Band gap
- KThCuS3: 2.95 eV
- K2Ag2Sn2S6: 2.43 eV
- K3Sb (α): 1.1 eV
- KLaGeS4: 3.4 eV